composition	unit cell (experimental)
K2Ca(CO3)2 (R-3m)	a = 5.38 Å, c = 18.12 Å
SbH6C3N (C2/c, 173 K)	12.48 Å³ per atom
MgNi2H3 (Cmce)	a = 4.59 Å, b = 8.794 Å, c = 4.686 Å
NaMo6Br13 (P-1)	27.45 Å³ per atom
SrPbO3 (Pnma, powder, 14 K)	a = 5.952 Å
Al3Ni (Pnma)	b = 7.352 Å, c = 4.801 Å
Ba2SmInSe5 (Cmc21, 153 K)	a = 4.287 Å, b = 18.805 Å, c = 13.25 Å, 29.67 Å³ per atom
RuCl2O (Immm)	b = 3.673 Å
C4H5O2 (P-1, 293 K)	9.33 Å³ per atom
SnPd (Pnma)	a = 6.12 Å, b = 3.86 Å, c = 6.31 Å, 18.63 Å³ per atom
BeH8SO8 (I-4c2)	a = 7.992 Å, c = 10.702 Å, 9.49 Å³ per atom
HfPdGe (P21/m)	a = 6.657 Å, b = 3.936 Å, c = 11.441 Å